Measured properties

HoFe9.5Mo2.5 (I4/mmm, for Ho, 6 K) by measurement -> ordered moment 9.1 μB
PuPd3 (Pm-3m, below 24 K, by neutron diffraction, for Pu) by measurement -> ordered moment 0.8 μB
Sr2NiWO6 (I4/m, powder, tetragonal B-site ordered double perovskite, for Ni, 1.5 K) by measurement -> ordered moment 1.9 μB
Co2Ti0.6Nb0.4Al (Fm-3m, for Co) by measurement -> ordered moment 0.55 μB
Ni(C2N3)2 (Pnnm, powder, for Ni) by measurement -> ordered moment 2.21 μB
CeMnSi2 (Cmcm, powder, for Mn, 2 K) by measurement -> ordered moment 2.24 μB
CoV2O4 (Fd-3m, powder, cubic spinel, for V, 5 K) by measurement -> ordered moment 0.71 μB
BaFe2Se4 (I4/m, powder, for Fe, 2 K) by measurement -> ordered moment 2.09 μB
Sc(Al2Fe)4 (I4/mmm, for Fe, 8 K) by measurement -> ordered moment 1.23 μB
YMnO3 (Pnma, powder, for Mn, 1.7 K) by measurement -> ordered moment 3.89 μB
Li2Cu(WO4)2 (P-1, powder, for Cu, 1.5 K) by measurement -> ordered moment 0.65 μB
FePd (Fm-3m, for Pd) by measurement -> ordered moment 0.358 μB
Sr2IrO4 (I41/acd, at 4 K, by neutron diffraction, on a single crystal, for Ir) by measurement -> ordered moment 0.208 μB
ErIr2Si2 (I4/mmm, for Er) by measurement -> ordered moment 8.76 μB
MnNiSb (F-43m, at 15 K, by polarised neutron scattering, for Mn) by measurement -> ordered moment 3.79 μB
Fe3Se4 (C2/m, on one of the two iron sites, at 4.2 K, by neutron diffraction, for Fe) by measurement -> ordered moment 2.89 μB
LaCu3Cr4O12 (Im-3, powder, for Cr, 5 K) by measurement -> ordered moment 1.6 μB
DyTiFe11 (I4/mmm, for Dy, 2 K) by measurement -> ordered moment 9.7 μB
Mn3Fe2Si3 (P63/mcm, for Fe, 20 K) by measurement -> ordered moment 0.83 μB
CeS (Fm-3m, for Ce) by measurement -> ordered moment 0.57 μB
NdInO3 (Pnma, powder, for Nd, 0.28 K) by measurement -> ordered moment 2.9 μB
AlFe (Pm-3m, for Fe) by measurement -> ordered moment 0 μB
Fe4N (Pm-3m, film, cubic antiperovskite, for Fe, 300 K) by measurement -> ordered moment 2.36 μB
Co1.02Ta3S6 (P6322, for Co) by measurement -> ordered moment 1.79 μB